Some typical values of the band gap are 6.39 eV for KZn₂BO₃Cl₂, 3.6 eV for K₂La₂Ti₃O₁₀, 2.8 eV for indium sesquioxide, 2.56 eV for LaSO, 3.6 eV for Sr₂CaWO₆ and 1.32 eV for Co0.6Zn0.4Fe2O4.